MnP4 (C2/c) is a narrow-gap material whose band gap is 0.28 eV. For Mn0.5Cd0.5S, Eg = 2.24 eV. The band gap of manganese gallium selenide is 2.5 eV. MnC2(SN)2 is a wide-gap material. Its band gap is 4.2 eV. For Zn0.9Mn0.1Ga2Se4, the band gap is 2.34 eV. Manganous oxide (MnO) is known to have a band gap of around 3.6 eV. It takes 3.47 eV to lift an electron across the band gap of manganese gallium sulfide. Ti4MnBi2 has a band gap of 0 eV. It is a metal. MnNb3S6 has a band gap of 0 eV. It is a metal. The band gap in Mn0.47Zn0.53SiN2 amounts to around 3.8 eV.